How wide is the energy gap in yttrium aluminium borate (YAl3(BO3)4)? It's around 7.5 eV.

How wide is the energy gap in beryllium aluminum oxide (BeAl2O4)? It's around 9.0 eV.

AlLa3 is a metal (Eg = 0 eV).

For CePtAl3, the energy gap is zero.

Li5AlSe4 is a wide-gap material. Its energy gap is around 3.65 eV.

Barium aluminum sulfide is characterized by an energy gap of 4.1 eV.